Cu3TbS3 is a semiconductor. Its forbidden gap is 1.62 eV. Cu(OH)Cl possesses a forbidden gap of about 2.4 eV.